Values from experiment

In the laboratory, AsS (P21/c, 296 K) shows a unit cell of 24.90 Å³ per atom. According to lab measurements, H4C5N2O2 (P21, 294 K) has a unit cell of 10.17 Å³ per atom. In the laboratory, C7H6N2O8 (C2, 293 K) shows a unit cell of 10.34 Å³ per atom. In the laboratory, WB4.2 (P63/mmc, 293 K) shows a unit cell of a = 5.191 Å, c = 6.345 Å. According to lab measurements, YbPdIn4 (Cmcm) has a unit cell of c = 7.473 Å. In the laboratory, PH9N2O4 (P21/c) shows a unit cell of 8.52 Å³ per atom. In the laboratory, Sr2LiBeB3O8 (P21/c, 293 K) shows a unit cell of 11.46 Å³ per atom. According to lab measurements, LaCo2 (Fd-3m) has a unit cell of a = 7.449 Å. In the laboratory, N2H16SiC6F4 (P21, 120 K) shows a unit cell of 8.25 Å³ per atom. According to lab measurements, AuSn4 (Ccce, 298 K) has a unit cell of c = 6.512 Å. In the laboratory, Li2Mn0.9Ru0.1O3 (C2/m) shows a unit cell of a = 4.946 Å, b = 8.592 Å, c = 5.048 Å. According to lab measurements, SrMnBi2 (I4/mmm) has a unit cell of a = 4.58 Å, c = 23.13 Å.